| Crystal | Eg (eV) |
|---|---|
| K2Ce(PO4)2 | 2.46 |
| CeCu3Al2 | 0 |
| CePdIn | 0 |
| Ce3In | 0 |
| ZnCe6Si2S14 | 1.8 |
| CePt4Ge12 | 0 |
| CeCoIn5 | 0 |
| CeRuSi | 0 |
| Ce7Ni3 | 0 |
| Ce | 0 |